KFeS2
Forbidden gap: 0.35 eV

K0.8Fe1.6Se2
Forbidden gap: 0.5 eV